| Crystal | Band gap (eV) |
|---|---|
| K₃Ta₂S₁₁ | 2.21 |
| Ba₂ThCu₂S₅ | 1.86 |
| LaS₃Y | 2.0 |
| copper aluminum disulfide | 3.5 |
| Na₂Zn₂S₃ | 3.6 |
| CdSc₂S₄ | 2.3 |